Values from experiment

formula & method & value [10^-3 per GPa] \\
\hline
ZnCO3 (R-3c, powder, along c): Mean linear compressibility of the hexagonal c axis of smithsonite under hydrostatic pressure (not biaxial strain), 0 to about 8 GPa at room temperature: fractional shortening of c per GPa, positive meaning that the axis contracts & experiment & 4.07 \\